Reported measurements

SnS (Pnma, at room temperature, from the speeds of sound, on a sintered polycrystal) | measured | shear modulus 23.1 GPa
KCl (Fm-3m) | measured | shear modulus 9.51 GPa
Ti2AlN (P63/mmc) | measured | shear modulus 120 GPa
Gd2O3 (C2/m, polycrystal) | measured | shear modulus 58.8 GPa
Zn (P63/mmc, 295 K) | measured | shear modulus 39.6 GPa
Ti0.4Zr0.6 (P63/mmc, 298 K) | measured | shear modulus 33.3 GPa
Cu (Fm-3m, fcc, 300 K) | measured | shear modulus 47.54 GPa
Mn2SiO4 (Pnma) | measured | shear modulus 54.6 GPa
MnF2 (P42/mnm) | measured | shear modulus 30 GPa
KI (Fm-3m) | measured | shear modulus 5.96 GPa
ZrSiO4 (I41/amd, zircon, 293 K) | measured | shear modulus 98.5 GPa
CuCdInSe3 (F-43m, 295 K) | measured | shear modulus 19.4 GPa
NbTiV (Im-3m) | measured | shear modulus 35.8 GPa
Ti3Al (P63/mmc) | measured | shear modulus 59 GPa
ThO2 (Fm-3m, polycrystal, 298 K) | measured | shear modulus 100.6 GPa
Mo (Im-3m, polycrystal, 97.3% dense) | measured | shear modulus 126.9 GPa
Ti3GeC2 (P63/mmc) | measured | shear modulus 141 GPa
Ti3Al1.1C1.8 (P63/mmc, 295 K) | measured | shear modulus 124 GPa
Cu2O (Pn-3m) | measured | shear modulus 10.3 GPa
W (Im-3m, 295 K) | measured | shear modulus 160.2 GPa
PbS (Fm-3m, 295 K) | measured | shear modulus 31.9 GPa
Ti0.048Mo0.946C0.006 (Im-3m, 295 K) | measured | shear modulus 120.5 GPa
CrSi2 (P6422) | measured | shear modulus 153.3 GPa
ZrMo2 (Fd-3m) | measured | shear modulus 66.1 GPa